Experimental results

Cr2CuSe4 (Fd-3m, polycrystal): Tilt of the Cr moments from the [001] cone axis in the low-temperature conical spin order of CuCr2Se4 with 30% of the Cu replaced by Zn (the Zn-free crystal is a collinear ferromagnet) | experimental | value 14.5 degrees